It takes 0.95 eV to lift an electron across the bandgap of Ba₂FeSbS₅. How wide is the bandgap in antimony selenoiodide? It's approximately 1.7 eV. Another example is silver antimony sulfide (AgSbS₂), with a bandgap of 1.72 eV. RhAsSb exhibits a bandgap of 0.4 eV.